[measured] RbMo6Se7 (R-3): unit cell = a = 9.538 Å, c = 24.66 Å, 23.13 Å³ per atom
[measured] NaMnAs (P4/nmm): unit cell = a = 4.213 Å, c = 7.096 Å
[measured] C9H7Cl2NO3 (P-1, 296 K): unit cell = 11.39 Å³ per atom
[measured] GdScO3 (Pnma): unit cell = a = 5.745 Å, b = 7.929 Å, c = 5.481 Å
[measured] HC4NCl2O2 (P43212, 298 K): unit cell = a = 5.55 Å, c = 38.407 Å, 14.79 Å³ per atom
[measured] ZrTe3 (P21/m, monoclinic ZrTe3 chain structure): unit cell = a = 5.89 Å, b = 3.93 Å, c = 10.09 Å
[measured] KZnF3 (Pm-3m): unit cell = a = 4.056 Å
[measured] Li2Cd3Se4O12 (P-1, 298 K): unit cell = 14.68 Å³ per atom
[measured] AgC3O4N (Pbca, 293 K): unit cell = a = 6.987 Å, b = 15.128 Å, c = 7.694 Å, 11.30 Å³ per atom
[measured] C5H6O5N2 (P212121, 100 K): unit cell = a = 5.018 Å, b = 7.372 Å, c = 18.44 Å, 9.47 Å³ per atom
[measured] N2H14PbC4I6 (P21/c, 173 K): unit cell = 17.43 Å³ per atom
[measured] C9H5F3MoO3 (P1, 123 K): unit cell = a = 6.453 Å, b = 6.544 Å, c = 6.785 Å